composition	value (measured) [A]
SnO2 (P42/mnm, film): Distance from Pt on the Sn site to its nearest Sn neighbours (edge-sharing octahedra, along c) in rutile SnO2 with 5 at% Pt (the matching Sn-Sn distance in undoped SnO2 is 3.16 A)	3.13
BiI (C2/m, 302 K): Lattice constant c of beta-Bi4I4 (C2/m, one layer per cell, monoclinic angle 107.885 deg) at 302 K; about half the 19.8408 A of the same crystal as alpha-Bi4I4 (C2/m, two layers per cell, 92.979 deg) at 135 K	10.481
GaAs (F-43m, film): End point at x = 1 (hypothetical zincblende GaBi) of the straight line fitted to the strain-free lattice constant of GaAs1-xBix measured for x up to 0.048; the lattice expands as Bi replaces As	6.23
In (I4/mmm): Room-temperature basal edge of the face-centred tetragonal cell (sqrt(2) times the I4/mmm a) of indium with 4.58 at.% Cd; Cd raises it from the 4.5998 A quoted for pure In	4.6297
Ba(NiAs)2 (I4/mmm, 295 K): Ba-(As,P) distance at 295 K, averaged over the shared As/P site, with P replacing 10.2% of the As in BaNi2As2; shorter than the 3.4258 A of the undoped crystal	3.4216
NiO (R-3m, powder): Cubic (rock-salt cell) lattice constant of NiO with 1% of the cations Nb; a contraction of 0.0002 A from 4.1762 A in undoped NiO	4.176
Ti3GeC2 (P63/mmc, powder, 295 K): Lattice constant a under a quasi-hydrostatic pressure of 12.05 GPa at room temperature, down from 3.084 A at zero pressure	3.027
Ba3NaIrO6 (R-3c): Ru-O bond length (six equal bonds) on the octahedral Ir site when all Ir is replaced by Ru, in isostructural Ba3NaRuO6; the Ir-O bond of Ba3NaIrO6 is 1.997 A in the same study	1.991
Ca2N (R-3m, powder, 295 K): In-plane lattice constant a (hexagonal axes) of layered R-3m Ca2N compressed to 4.1 GPa at room temperature	3.553
Ca2SiO4 (Pnma, powder, 1818 K): Lattice constant c at 1545 C of alpha-Ca2SiO4, the hexagonal form (two formula units per cell) that orthorhombic Ca2SiO4 becomes on heating. Refined as orientationally disordered P63/mmc; the same phase is also described in P-3m1. An absolute value, not a change	7.327
AlHO2 (Pmn21, 295 K): Lattice constant normal to the n glide (b in both P21nm and standard Pmn21) at 3.42 GPa, down from 4.2259 A at ambient pressure	4.1864
SnO2 (P42/mnm, film): Lattice constant a, by X-ray diffraction, of a nanocrystalline Br-doped SnO2 film with about 1-2% Br at its surface by XPS, slightly above the 4.720 A of the undoped film	4.723